Si2Al4O4N4
Gap: 5.0 eV

Cu2MgSiS4
Gap: 3.2 eV

KYbSiS4
Gap: 2.34 eV

Ba2Si5N8
Gap: 4.43 eV

Ag2PbSiS4
Gap: 1.87 eV

Tb2Mo3Si4
Gap: 0 eV

SiZr3
Gap: 0 eV

ZrSiO4
Gap: 6.5 eV

Ca3SiO
Gap: 0.87 eV

Al2SiO5
Gap: 9.4 eV